Band gap
- In0.14Ga0.86Sb: 0.55 eV
- In1.6Ga0.4HgSe4: 1.69 eV
- GaAs0.6P0.4: 1.91 eV
- Gd2CuO4: 1.41 eV